Table 6. Band gap of some solids
Material	Eg (eV)
HfS1.81Te0.19	0.88
Hf₃SeS₅	1.73